BaRh2P2
Band gap: 0 eV

Rh17S15
Band gap: 0 eV